Band gap
- Cu3NbS3.4Se0.6: 2.44 eV
- La2SnSe5: 1.65 eV
- HfS1.66Se0.34: 1.73 eV
- BeSe: 4.2 eV
- SnS0.1Se0.9: 0.86 eV
- Pb7Bi4Se13: 0.29 eV
- Li2ZnSnSe4: 2.0 eV
- KSc(SeO3)2: 5.4 eV
- La2Se3: 2.3 eV
- Cu2GeS0.6Se2.4: 1.07 eV